SnIn4S8
Forbidden gap: 2.0 eV

Tl2Sn2S5
Forbidden gap: 1.17 eV

Ge0.946Sn0.054
Forbidden gap: 0.61 eV

rubidium hexachlorostannate
Forbidden gap: 4.42 eV

strontium tin oxide (SrSnO3)
Forbidden gap: 4.16 eV

K3Rb3Zn4Sn3Se13
Forbidden gap: 2.6 eV

Sr3Sc2Cu2S2O5
Forbidden gap: 3.14 eV

Sr3Sc2Cu2Se2O5
Forbidden gap: 2.9 eV

KSrCO3F
Forbidden gap: 6.36 eV

Sr2CrNbO6
Forbidden gap: 2.36 eV